Reported measurements

compound & method & unit cell \\
\hline
ErS (Fm-3m) & experiment & a = 5.42 Å \\
Ta2Tl2P7HO24 (P21/m) & experiment & 14.2 Å³ per atom \\
H2V3O8 (Pnma, powder, orthorhombic, Pnma setting, 4 K) & experiment & a = 16.75 Å, b = 3.64 Å, c = 9.25 Å \\
BaCaVP2O9 (P21/c) & experiment & 13.0 Å³ per atom \\
C (Fd-3m, 303 K) & experiment & a = 3.57 Å, 5.7 Å³ per atom \\
Sb2Te1.81Se1.19 (R-3m) & experiment & a = 4.18 Å, c = 29.86 Å \\
PtMnSb (F-43m) & experiment & a = 6.2 Å \\
ErCr6Ge6 (P6/mmm) & experiment & a = 5.15 Å, c = 8.26 Å \\
MnCoSi (Pnma) & experiment & a = 5.86 Å, b = 3.69 Å, c = 6.86 Å, 12.3 Å³ per atom \\
RbAuSe (Cmcm) & experiment & a = 6.78 Å, b = 8.33 Å, c = 6.74 Å, 31.8 Å³ per atom \\
BiPO4 (P21/m) & experiment & 13.4 Å³ per atom \\
NaV3P3O12 (Imma) & experiment & a = 10.49 Å, b = 13.21 Å, c = 6.46 Å, 11.8 Å³ per atom \\
Ho4RhIn (F-43m) & experiment & a = 13.49 Å \\
N2H5ClO4 (C2/c) & experiment & 9.5 Å³ per atom \\
H2C2N (P21/c, 305 K) & experiment & 10.5 Å³ per atom \\
SrSi1.9646Ga0.0354 (P4332) & experiment & a = 6.54 Å \\
Gd2CrSbO7 (Fd-3m, 295 K) & experiment & a = 10.26 Å \\
YbAl3C3 (P63/mmc) & experiment & a = 3.4 Å \\
TbCo2Ge2 (I4/mmm) & experiment & a = 3.98 Å, c = 10.09 Å, 16.0 Å³ per atom \\
TbAl2Ge2 (P-3m1, powder) & experiment & a = 4.24 Å, c = 6.66 Å \\
Sr2Zn3As2O2 (I4/mmm) & experiment & a = 4.1 Å \\
SrB6 (Pm-3m) & experiment & a = 4.2 Å \\
CuS (P63/mmc, powder, hexagonal covellite) & experiment & a = 3.79 Å, c = 16.34 Å \\
Ni3Sn4 (C2/m) & experiment & 17.8 Å³ per atom \\
Ca0.2Zr0.2Dy1.6Ti2O7 (Fd-3m, cubic pyrochlore) & experiment & a = 10.12 Å \\
Mg3Al2Si3O12 (Ia-3d, 100 K) & experiment & a = 11.44 Å, 9.4 Å³ per atom \\
Co3Mo3C (Fd-3m, powder, 295 K) & experiment & a = 11.06 Å \\
LiNi0.25Al0.25Co0.5O2 (R-3m) & experiment & a = 2.83 Å, c = 14.14 Å \\
K2BaS12O12 (P2/c) & experiment & 19.7 Å³ per atom \\
In2S3 (I41/amd, 293 K) & experiment & a = 7.62 Å, c = 32.36 Å, 23.5 Å³ per atom \\
Eu2AgGe3 (Fddd) & experiment & a = 8.71 Å, b = 15.01 Å, c = 17.76 Å \\
C3H7O2N (P212121, 150 K) & experiment & a = 5.79 Å, b = 5.96 Å, c = 12.28 Å, 8.2 Å³ per atom \\